Band gap
- Ta3Be2: 0 eV
- CsBe2BO3F2: 8.23 eV
- Be3Al2Si6O18: 8.9 eV
- BeAl2O4: 9.0 eV